Measured properties

According to lab measurements, TlCl (Pm-3m, give or take 0.002, at a low temperature, by magnetoabsorption, on a strain-reduced film) has an exciton binding of 0.011 eV.
In the laboratory, Ar (Fm-3m, by optical transmission) shows an exciton binding of 2.06 eV.
In the laboratory, CuCl (F-43m) shows an exciton binding of 0.19 eV.
In the laboratory, Cu2O (Pn-3m, roughly) shows an exciton binding of 0.1508 eV.